NbGe2 (P6222, along c, 300 K): Electrical resistivity along the c axis (current along [0001]) at 300 K of NbGe2 in the P6422 structure, the mirror image of P6222; an absolute value, not a difference between the two forms (residual resistivity 0.05 uOhm cm, resistance ratio 640) | experimental | value 29 uOhm cm